| Compound | $E_g$ (eV) |
|---|---|
| CeRh2Si2 | 0 |
| CeNbO4 | 3.25 |
| CeSn3 | 0 |
| CeFeGe3 | 0 |